HfZn2 is a metal ($E_g$ = 0 eV).

The accepted value for the band gap of Cu2ZnSn0.5Si0.5S4 is 1.7 eV.

Cu2ZnSn0.5Ge0.5S4 has a 1.94 eV band gap.

With a band gap of approximately 3.28 eV, Ag2ZnSiS4 is a wide-gap material.

The band gap in BaZnGeSe4 amounts to 2.46 eV.

Gd2TiZnO6 is characterized by a band gap of around 3.8 eV.

For Ba2ZnTeO6, the band gap is 3.52 eV.

Another example is zinc metatitanate, with a band gap of around 3.1 eV.

Zinc disulfide (ZnS2) is known to have a band gap of about 2.7 eV.

Zinc manganese oxide (ZnMn2O4) is a semiconductor. Its band gap is 1.7 eV.